What is the bandgap of Ba2Cd(BO2)6? It is approximately 4.59 eV.

YCrB4 is characterized by a bandgap of 0.2 eV.

Hafnium diboride is metallic, so its bandgap is 0 eV.

For Nb3B2, the bandgap is zero.

For Y2Fe14B, the bandgap is zero.

Cobalt monoboride (CoB) is a metallic conductor, and has no bandgap.